Some typical values of the band gap are 2.94 eV for Ba₂In₂O₅, 4.24 eV for ScV0.1P0.9O4, 3.66 eV for Sr₂ZnO₂Cl₂, 4.0 eV for CuB₂O₄, 2.17 eV for LaBiFe₂O₆ and 1.4 eV for Tl₂O₃.